Measured properties

Experiments find that CsCuCl3 (P6522, powder, distorted hexagonal perovskite, 9.2 K) has a highest zone-centre phonon of 292 cm⁻¹.
Experiments find that YTiO3 (Pnma, 80 K) has a highest zone-centre phonon of 650 cm⁻¹.
Experiment gives ZnSe (F-43m, zincblende) a highest zone-centre phonon of 207 cm⁻¹.
Experiments find that Sb2Se3 (Pnma, film, orthorhombic) has a highest zone-centre phonon of 209 cm⁻¹.